The band-gap energy is 2.09 eV for Cs6Sn2Se4(PSe5)2 and 1.04 eV for Cs2TiBr2I4.